CuIn5Te8 ($E_g$ = 0.94 eV) is a semiconductor.

Consider CsCu2Br3, which has a band gap of 3.89 eV.

For CsCu5S3, $E_g$ = 1.41 eV.

How wide is the band gap in Cu3PSe4? It's around 1.35 eV.

Cu6Ge6O18 has a band gap of approximately 3.47 eV.

Ba2Cd2Cu2S5 is a semiconductor. Its band gap is around 2.21 eV.

How wide is the band gap in Cu2OSeO3? It's 2.5 eV.

With a band gap of around 1.82 eV, CuGa3Se5 is a semiconductor.

CuBiSeCl2 is a semiconductor with a band gap of about 1.33 eV.

CuZn has no band gap: it is a metal.